Bandgap
- Na₂SrGeS₄: 3.8 eV
- Bi0.5Na0.5TiO3: 3.3 eV
- sodium iodide (NaI): 5.9 eV
- Hg₄Na: 0 eV
- Na₂ZnSn₂S₆: 2.71 eV
- sodium iridate: 0.42 eV
- sodium molybdate (Na₂MoO₄): 4.57 eV
- sodium bromate (NaBrO₃): 4.85 eV
- NaInSnS₄: 2.4 eV
- Na₂CaV₄O₁₂: 2.92 eV